| Material | Band gap (eV) |
|---|---|
| HoNi0.92Sb | 0.15 |
| ZnSb | 0.56 |
| ScPdSb | 0.23 |
| NaSb₃F₁₀ | 5.0 |